UPd₂Si₂ is a metal (Eg = 0 eV). Ce₃PdIn₁₁ has no band gap: it is a metal. The accepted value for the band gap of Cs₂PdBr₆ is 1.6 eV. The band gap of CePd₂Al is 0 eV, as it is metallic. P₃Pd₇ is a metal, with no band gap. LaPb₃ has no band gap: it is a metal. KPb₂Br₅ exhibits a band gap of 4.12 eV. Pb₄SCl₆ is a semiconductor whose band gap is 2.5 eV. Take the band gap of Cs₄PbCl₆ to be 4.37 eV. Au₂Pb is a metallic conductor, and has no band gap.